The band gap of thallium indium selenide (1.21 eV) is narrower than that of Ba2InO3F (4.28 eV). What is the band gap of In0.75Tl0.25? It has none, as it is a metal. The band gap in In0.8Ga1.2HgSe4 amounts to around 1.89 eV. Indium(III) antimonide (InSb) exhibits a band gap of approximately 0.17 eV. CuInSnSe4 is known to have a band gap of about 0.71 eV.